CuIn3Se5 is a semiconductor whose band gap is 1.21 eV. Cu3LiSn2O6 (E_g = 2.2 eV) is a semiconductor. The accepted value for the band gap of CuP2 is around 1.55 eV. CuBiSeCl2 possesses a band gap of 1.33 eV. Consider NaCu5S3, which has a band gap of approximately 0.49 eV. Consider CuScO2, which has a band gap of about 3.5 eV.